Band gap
- ScMo6S8: 0 eV
- Gd1.05Sc0.95Se3: 1.2 eV
- Sr4Sc2O6Ni2P2: 0 eV
- Sc3FeC4: 0 eV